{"formula": "Au0.596Pd0.4Sn1.004 (P63/mmc)", "source": "lab-measured", "unit cell": "a = 4.183 Å, c = 5.56 Å"}
{"formula": "Ba0.5La0.5FeO3 (Pm-3m)", "source": "lab-measured", "unit cell": "a = 3.941 Å"}
{"formula": "C9H6OS (Pc, 293 K)", "source": "lab-measured", "unit cell": "10.99 Å³ per atom"}
{"formula": "Mn0.1Fe1.9AlB2 (Cmmm)", "source": "lab-measured", "unit cell": "a = 2.927 Å, b = 11.025 Å, c = 2.87 Å"}
{"formula": "CaYAlO4 (I4/mmm)", "source": "lab-measured", "unit cell": "c = 11.874 Å"}
{"formula": "Ho3Te2Li3O12 (Ia-3d, powder, cubic garnet, 300 K)", "source": "lab-measured", "unit cell": "a = 12.274 Å"}
{"formula": "TlPH2O4 (P21/c, 300 K)", "source": "lab-measured", "unit cell": "13.37 Å³ per atom"}
{"formula": "Pt3Te4 (R-3m, trigonal layered mitrofanovite, hexagonal setting)", "source": "lab-measured", "unit cell": "a = 3.99 Å, c = 35.4 Å"}